Take the band gap of BaZn(SeO3)2 to be around 3.8 eV. Consider hafnium diselenide, which has a band gap of around 1.13 eV. AISe (AgInSe2) is characterized by a band gap of 1.23 eV. The valence and conduction bands of CuLa3GeSe7 are separated by 2.0 eV. For CuInSnSe4, $E_g$ = 0.71 eV. With a band gap of 1.43 eV, Ba2AsSbSe5 is a semiconductor. With a band gap of 1.41 eV, Cu2.10Zn1.02Ge0.77Si0.20Se4 is a semiconductor. Another example is SnS0.4Se1.6, with a band gap of 1.41 eV. For BiPdSe, the band gap is zero. It takes about 1.65 eV to lift an electron across the band gap of KTbSe4.